Table 1. Band-gap energy of some solids
Material	E_g (eV)
YbFeO3	2.1
KZn2BO3Cl2	6.39